E_g(ScPdSb) = 0.23 eV.

For palladium monosilicide, the gap is zero.

Y2PdGe3 has a gap of 0 eV. It is a metal.

What is the gap of Pd2Sn? It has none, as it is a metal.

BaPd(IO3)4 is a semiconductor with a gap of around 1.97 eV.

Pd2HfAl has no gap: it is a metal.